Band-gap energy
- AgCd2GaSe4: 1.7 eV
- AgMo6S8: 0 eV
- Ag6HgSiSe6: 1.0 eV
- silver bromide (AgBr): 2.6 eV
- silver bismuth diselenide (AgBiSe2): 0.6 eV
- AgPbSbS3: 1.5 eV
- silver: 0 eV
- Ag2Ta4O11: 3.9 eV
- silver chloride: 3.2 eV
- AgMg3: 0 eV